The band gap of Th is 0 eV, as it is metallic.

ThC has no band gap: it is a metal.